PdCrO2 has a bandgap of 0 eV. It is a metal.

The conduction band of P2Pd3S8 lies around 2.12 eV above its valence band.

It takes 2.55 eV to lift an electron across the bandgap of K2PdC2.

For PdS2, Eg = 0.7 eV.

SrPd2Bi2 is a metallic conductor, and has no bandgap.

For CePdAl3, the bandgap is zero.

CaPd2P2 is a metallic conductor, and has no bandgap.

CuPd is metallic, so its bandgap is 0 eV.

What is the bandgap of AgPbSbS3? It is approximately 1.5 eV.

What is the bandgap of Pb7Bi4Se13? It is around 0.29 eV.